Ir3Lu is metallic, so its bandgap is 0 eV.

Another example is LuI3, with a bandgap of approximately 4.2 eV.

E_g(LaLuO3) = 5.6 eV.

For LuGe2, the bandgap is zero.

LuFeO3 is known to have a bandgap of 2.06 eV.

LuPd3 is metallic, so its bandgap is 0 eV.